The bandgap of Nb₃Se₄ is 0 eV, as it is metallic. Nb₃Al has a bandgap of 0 eV. It is a metal.